Some typical values of the gap are 2.75 eV for Bi2Sn2O7, 1.05 eV for PbSnS3, 0.11 eV for Pb0.83Sn0.17Se and 2.29 eV for Na2Ga2SnS6.